C24H56BiI9N4's band gap is 1.58 eV.

LiC12 has a band gap of 0 eV. It is a metal.

Plutonium sesquicarbide is a metal ($E_g$ = 0 eV).

For EuC4O4, the band gap is 2.64 eV.

Zr3Al3C5 is a metallic conductor, and has no band gap.

With a band gap of approximately 2.5 eV, Al4SiC4 is a semiconductor.

The band gap of H4Pb3C4Br4O4 is approximately 3.71 eV.

What is the band gap of heptachromium tricarbide? It has none, as it is a metal.

Silver carbonate (Ag2CO3) is characterized by a band gap of 2.5 eV.

What is the band gap of lutetium dicarbide? It has none, as it is a metal.